Values from experiment

## TiN (Fm-3m, film)
Experimental results
plasma energy: 7.4 eV

## CuS (P63/mmc, nanostructure)
Experimental results
plasma energy: 4.5 eV

## TaTe2 (C2/m, in the basal plane, 300 K)
Experimental results
plasma energy: 2.8 eV

## MnNiSb (F-43m, 300 K)
Experimental results
plasma energy: 4.5 eV

## TaSi2 (P6222)
Experimental results
plasma energy: 2.6 eV

## PtTe2 (P-3m1, in the basal plane, at 10 K, from infrared reflectivity, on a single crystal)
Experimental results
plasma energy: 3.4 eV

## TiN (Fm-3m, film, 295 K)
Experimental results
plasma energy: 7.8 eV